What is the forbidden gap of strontium yttrate (SrY₂O₄)? It is about 6.1 eV. The accepted value for the forbidden gap of Sr₂WO₅ is about 4.0 eV. SrY₂S₄ is a wide-gap material with a forbidden gap of approximately 3.1 eV. SrGeOS₂ is a wide-gap material with a forbidden gap of 3.9 eV.